How wide is the band gap in ZnFe2O4? It's 1.9 eV.

What is the band gap of Sr2Sb2O7? It is 4.0 eV.

For CuCo2O4, $E_g$ = 1.38 eV.

The conduction band of PrFeO3 lies about 1.99 eV above its valence band.

DyCrO3 is a wide-gap material whose band gap is 3.28 eV.

The conduction band of Nd2O3 lies about 4.6 eV above its valence band.